Table 5. Bandgap of some solids
Material	$E_g$ (eV)
Sn1.03Te	0.21
Pd₂SnU₂	0
InCuSnS₄	1.52
GeSnS₃	2.23
stannous iodide (SnI₂)	2.4
Ag₂BaSnSe₄	1.42
SnC₂(SN)₂	3.37
Ba₃SnSb₂Se₈	0.97
SrZnSnS₄	2.83
Ce₃Sn	0